{"formula": "Cd0.51Mn0.49Te (F-43m, 295 K)", "source": "experimental", "thermal conductivity [W/(m K)]": 1.8}
{"formula": "BaTiO3 (P4mm, in the basal plane, 300 K)", "source": "experimental", "thermal conductivity [W/(m K)]": 5.5}
{"formula": "Cu0.75Ag0.2InTe2 (I-42d, 295 K)", "source": "experimental", "thermal conductivity [W/(m K)]": 1.9}
{"formula": "BaTiS3 (P63cm, in the basal plane, 295 K)", "source": "experimental", "thermal conductivity [W/(m K)]": 0.38}
{"formula": "AlSb (F-43m, 300 K)", "source": "experimental", "thermal conductivity [W/(m K)]": 57}
{"formula": "Ga2O3 (C2/m, along b, 295 K)", "source": "experimental", "thermal conductivity [W/(m K)]": 29}
{"formula": "PbS (Fm-3m, 300 K)", "source": "experimental", "thermal conductivity [W/(m K)]": 2.9}
{"formula": "BN (P63/mmc, along c, 295 K)", "source": "experimental", "thermal conductivity [W/(m K)]": 4.8}